HoMo₆Se₈ is metallic, so its band gap is 0 eV.

Another example is Ho₂O₃, with a band gap of around 5.3 eV.

HoCrO₃ possesses a band gap of 3.29 eV.

The conduction band of Ho₂S₃ lies 2.58 eV above its valence band.